Take the band gap of CsGaSe₃ to be about 2.17 eV. K₂Zn₃Se₄ is a semiconductor with a band gap of 3.0 eV. SnSe0.8Te0.2 has a band gap of 0.6 eV. Se (hexagonal)'s band gap is approximately 1.8 eV. Another example is In1.2Ga0.8HgSe4, with a band gap of 1.79 eV. RhSeCl has a 1.4 eV band gap. E_g(FePSe₃) = 1.3 eV. Consider CuSe₃Br, which has a band gap of 2.0 eV. SnS1.25Se0.75 is known to have a band gap of 1.71 eV. It takes around 1.44 eV to lift an electron across the band gap of Ba3In2O5Cu2S0.5Se1.5.